For Hf₃Ge₂, the energy gap is zero. Consider GeAs, which has an energy gap of 0.8 eV. CeCu₂Ge₂ has no energy gap: it is a metal. What is the energy gap of GeNb₂? It has none, as it is a metal. Mg₂GeSe₄ is characterized by an energy gap of 2.02 eV. FeGe is a metal, with no energy gap.